Ge12Pt4Th is a metal, with no bandgap. The valence and conduction bands of Li2CdGeSe4 are separated by 2.5 eV. Rb2Ag2GeSe4 (E_g = 1.83 eV) is a semiconductor. The valence and conduction bands of MnGeN2 are separated by about 2.5 eV. Take the bandgap of Mg2Ge0.4Si0.6 to be 0.75 eV. For IrGe, the bandgap is zero.